Measured properties

CaC6 (R-3m, polycrystal, 295 K): pressure coefficient of lattice constant a, da/dP (linear fit, 0.1 to 9 GPa) | lab-measured | value -0.0038 Å/GPa